Some typical values of the band gap are 0 eV for UPt4Ge12, 0 eV for EuGePt, 2.42 eV for SrHgGeSe4, 1.36 eV for Fe2GeS4, 2.05 eV for Cu2CdGeS4, 3.67 eV for La4Ge3S6O6, 1.8 eV for Ag2GeO3, 2.24 eV for Cu0.675Ga0.62Ge0.365S2, 0 eV for SrGe3 and 0 eV for Ge7Ir3.